LaCoPO has a bandgap of 0 eV. It is a metal.

Co2Ge is metallic, so its bandgap is 0 eV.